Table 3. Forbidden gap of some solids
Material	Eg (eV)
CuAlCl₄	4.39
Sr₂ZnO₂Cl₂	3.66
Pb₂VO₂(SeO₃)₂Cl	2.41
BiSCl	1.89
LaCl₃	7.0
La₃WO₆Cl₃	3.84